Take the bandgap of Ca₂Os₂O₇ to be around 0.24 eV. What is the bandgap of CaLa₄Ti₄O₁₅? It is about 3.79 eV. What is the bandgap of calcium metal? It has none, as it is a metal. For benzene, the bandgap is 8.0 eV.